Sr0.95La0.05TiO3 is a wide-gap material. Its band gap is about 3.02 eV.

Another example is Sr3Ti2O7, with a band gap of 3.2 eV.